Experimental results

compound & method & value [at% of metal atoms] \\
\hline
CoSi2 (Fm-3m, polycrystal): Upper limit of Fe solubility in bulk fluorite-type CoSi2, as Fe's share of the metal atoms (x about 0.015 in FexCo1-xSi2). Below it Fe sits on two sites of cubic symmetry; above it a separate FeSi2 phase forms & experiment & 1.5 \\